The conduction band of Cs3Bi2Br4.44I4.56 lies about 2.13 eV above its valence band.

SnI2(O3F)2 has a wider band gap (4.08 eV) than I (1.3 eV).

TeI (α) has a 1.32 eV band gap.

For Co(IO3)2, E_g = 3.7 eV.

Tl6SI4 is a semiconductor. Its band gap is 2.04 eV.